The band gap is 1.45 eV for ThTeO, 0 eV for IrSi₃Th, 3.5 eV for CsTi0.5W1.5O6 and 0 eV for titanium monoboride (TiB).